AgIn0.95Sn0.05O2 is a semiconductor with a band gap of 2.05 eV. BaTiO₃ is a wide-gap material whose band gap is around 3.22 eV. What is the band gap of ScVO₄? It is 3.49 eV. CsVO₃ is characterized by a band gap of 3.1 eV.